| Material | Band gap (eV) |
|---|---|
| GeS0.15Se0.85 | 1.21 |
| CoPS | 0.4 |